For KSrPS₄, E_g = 3.92 eV. With a bandgap of 2.2 eV, K₂CdSnS₄ is a semiconductor. The conduction band of Hf₃SeS₅ lies around 1.73 eV above its valence band. The conduction band of Cu₃AsS₄ lies 1.24 eV above its valence band. GeSnS₃ exhibits a bandgap of 2.23 eV. For MgAl₂S₄, E_g = 4.14 eV. The accepted value for the bandgap of Rb₂Gd₄Cu₄S₉ is 1.94 eV. Eu₃S₄ exhibits a bandgap of about 1.7 eV. Ir₆In₃₂S₂₁ is a semiconductor with a bandgap of 1.48 eV. GeS0.46Se0.54's bandgap is 1.36 eV.